Bandgap
- La3Ir4Sn13: 0 eV
- LaIrSi3: 0 eV
- La3Ni4Si4: 0 eV
- La3TaO7: 4.6 eV